BaBi4Ti4O15
Energy gap: 3.3 eV

Ba2Cr4GeSe10
Energy gap: 0.64 eV

YBa2Cu3O6
Energy gap: 1.7 eV

Ba3GeO
Energy gap: 0.58 eV